Researchers measured RhGe (Pnma) and found that its superconducting temperature is 0.96 K. When LaRu4P12 (Im-3) is measured, the superconducting temperature is 7.2 K.